Measured properties

| compound | melting point [K], experimental |
|---|---|
| YC2 (Fm-3m, polycrystal) | 2690 |
| Xe (Fm-3m) | 161 |
| HfCr2 (P63/mmc, polycrystal) | 2140 |
| Al2Ce (Fd-3m) | 1750 |
| LaScO3 (Pnma) | 2660 |
| K3Bi (Fm-3m) | 988 |
| C24H20Si (P-421c) | 505 |
| NO (P21/c) | 110 |
| Cd2V2O7 (C2/m) | 1270 |
| LuF3 (P-3m1, powder) | 1460 |
| Ne (Fm-3m) | 24 |
| Th2Al (I4/mcm) | 1580 |
| ZrCr2 (P63/mmc) | 1950 |
| SrPb3 (Pm-3m, by differential thermal analysis) | 950 |
| Ti2Cu (I4/mmm) | 1290 |
| Rb3Bi (Fm-3m) | 915 |